CsYbZnS₃ possesses a band gap of about 2.61 eV. NaYbS₂ possesses a band gap of 2.7 eV. YbS ($E_g$ = 1.0 eV) is a semiconductor. With a band gap of about 5.0 eV, YbAlO₃ is a wide-gap material. For Mg₂YVO₆, $E_g$ = 2.9 eV. The band gap of YTiO₃ (1.0 eV) is narrower than that of Y6Si2.5S14 (2.4 eV). It takes around 2.31 eV to lift an electron across the band gap of Ba₂YInSe₅. For B₁₂Y, the band gap is zero. IrOsY has no band gap: it is a metal.